Take the band gap of Ba1.9Eu0.1MgSi2O7 to be about 6.89 eV.

What is the band gap of EuPdIn? It has none, as it is a metal.

Eu(CdSb)2 is known to have a band gap of about 0.52 eV.

For europium orthoniobate, the band gap is 4.73 eV.